| Crystal | Band gap (eV) |
|---|---|
| Eu3InP3 | 0.5 |
| Zn4In2S7 | 2.79 |